The gap is 0 eV for Ti75Ta25, 0 eV for TaNi2Al, 0 eV for pentatantalum trisilicide, 2.21 eV for K3Ta2S11, 1.9 eV for LaTaO2N and 4.01 eV for LiNb0.11Ta0.89O3.